The band gap in LiSi₂N₃ amounts to 6.4 eV.

For CaZn₂N₂, the band gap is about 1.9 eV.

The valence and conduction bands of thorium nitride chloride are separated by 3.79 eV.

NaH₄C₃N₃O₄ is an insulator with a band gap of 5.06 eV.